Laboratory data

Experiment gives CO2 (Pa-3, a mean of measurements corrected to that temperature, at 298.15 K) a sublimation enthalpy of 24.6 kJ/mol.